Y4Ti(SeO)4 is known to have a band gap of around 0.32 eV. The band gap of Na2GeSe3 is around 2.6 eV. What is the band gap of BaZnGeSe4? It is about 2.46 eV. Take the band gap of Pb0.94Ge0.06Se to be 0.28 eV. BaHgSnSe4 possesses a band gap of approximately 1.98 eV. Ag3AuSe2 has a band gap of approximately 0.9 eV.